Cu2Tl2SnS4 is a semiconductor with a band gap of around 1.4 eV.

GdScS3 (E_g = 2.1 eV) is a semiconductor.